Consider tristrontium aluminate (Sr3Al2O6), which has a band gap of approximately 6.3 eV. The band gap of GeO2 (rutile) is 4.68 eV. Dy4O4Se3 is a semiconductor with a band gap of 1.32 eV. How wide is the band gap in CuNbO3 (monoclinic)? It's approximately 2.0 eV.